Values from experiment

formula	effective paramagnetic moment (lab-measured) [μB]
GdCdPd (P-62m, by magnetic susceptibility)	8.2
EuIrAl4Si2 (P4/mmm, in the basal plane, from the magnetic susceptibility, on a single crystal)	7.78
EuGe12Pt4 (Im-3, roughly, fitted from 50 to 300 K, from a Curie–Weiss fit, on a polycrystal)	7.9
EuAgAs (P63/mmc, along c, from a Curie–Weiss fit, on a single crystal)	7.68
Al2NpPd5 (I4/mmm, along c, from the magnetic susceptibility)	3.06
PrAu2Si2 (I4/mmm, fitted above 100 K, from a Curie–Weiss fit, on a polycrystal)	3.5
Er2CoGa8 (P4/mmm, along c, from the magnetic susceptibility, on a single crystal)	9.59
NdSbSc (I4/mmm, fitted from 150 to 300 K, from a Curie–Weiss fit, on a polycrystal)	3.68
USb2 (P4/nmm)	3.04
NdPt (Cmcm, fitted above 180 K, from the magnetic susceptibility, on a polycrystal)	3.68
TbRh3B (Pm-3m, from a Curie–Weiss fit, on a polycrystal)	9.5
ErAgGe (P-62m, from the magnetic susceptibility, on a single crystal)	9.3
C2CoGd (Amm2, at high temperatures, from a Curie–Weiss fit, on a polycrystal)	8
Er2Si3Rh (P63/mmc, roughly, well above 10 K, from the magnetic susceptibility, on a polycrystal)	9.7
UIn3 (Pm-3m, from a Curie–Weiss fit, on a single crystal)	3.16
NdRhIn5 (P4/mmm, at high temperatures, from the magnetic susceptibility)	3.66